CdSb
Gap: 0.45 eV

HgSb4S8
Gap: 1.68 eV

CeSb
Gap: 0 eV

LaSb2
Gap: 0 eV

Cs3Sb1.86Bi0.14Cl9
Gap: 2.88 eV

BiSnSbO6
Gap: 2.83 eV

Ga0.75In0.25Sb
Gap: 0.5 eV

Dy4GaSbS9
Gap: 2.58 eV

Ba2InSbSe5
Gap: 1.92 eV

Nd4InSbS9
Gap: 2.12 eV